In the laboratory, AgIn5S8 (Fd-3m, optical absorption edge, 300 K) shows a band gap of 1.79 eV.
According to lab measurements, Ba3In2O6 (I4/mmm, powder, tetragonal) has a band gap of 2.8 eV.
In the laboratory, CeCd3P3 (P63/mmc, powder, hexagonal ScAl3C3-type, diffuse reflectance) shows a band gap of 0.75 eV.
According to lab measurements, Ca0.94Ag0.03La0.03TiO3 (Pnma, doped, orthorhombic perovskite, UV-vis diffuse reflectance, 300 K) has a band gap of 3.0 eV.
In the laboratory, Sr3Ir2O7 (I4/mmm, rough extrapolation of the optical conductivity onset, 10 K) shows a band gap of 0.1 eV.
In the laboratory, As2S3 (P21/c, nanostructure, 9.8 nm, optical absorption edge) shows a band gap of 2.5 eV.
In the laboratory, Al0.846In0.154N (P63mc, film, spectroscopic ellipsometry at room temperature) shows a band gap of 4.68 eV.
In the laboratory, Al0.3Ga0.7Sb (F-43m, zinc blende, photoluminescence, 300 K) shows a band gap of 1.11 eV.
In the laboratory, Sb2Te2Se (R-3m, FTIR, 98 K) shows a band gap of 0.42 eV.
According to lab measurements, Mg0.67Ni0.33O (Fm-3m, film, spectral photoconductivity) has a band gap of 4.5 eV.
In the laboratory, Sb4(SeS)3 (Pnma, optical absorption) shows a band gap of 1.33 eV.
In the laboratory, SnSe (Pnma, orthorhombic GeSe-type) shows a band gap of 0.92 eV.
In the laboratory, InAgS2 (I-42d, polarized electroreflectance, 300 K) shows a band gap of 1.86 eV.
In the laboratory, CuCSN (P63mc) shows a band gap of 3.6 eV.
According to lab measurements, Si (Fd-3m, diamond cubic) has a band gap of 1.1 eV.
In the laboratory, GaSe (P-6m2, 300 K) shows a band gap of 2.0 eV.